The band gap is 7.08 eV in GdAlO3, against 4.3 eV in KGd(WO4)2.

Gd4Sb3 is a metal, with no band gap.

Eg(GdFeO3) = 2.21 eV.